For zinc diarsenide, $E_g$ = 0.92 eV.

The band gap of LaRu4As12 is 0 eV, as it is metallic.

How wide is the band gap in NaSnAs? It's 0.65 eV.

For cobalt monoarsenide (CoAs), the band gap is zero.

The band gap is 2.2 eV in K3Sm(AsS4)2, against 1.8 eV in Tl3AsS4.